What is the band gap of TiN? It has none, as it is a metal. For ZnGeGaN3, the band gap is 3.03 eV. The band gap in CuNi(CN)4 amounts to approximately 2.7 eV. For Rb2HC3N3O3, $E_g$ = 4.96 eV.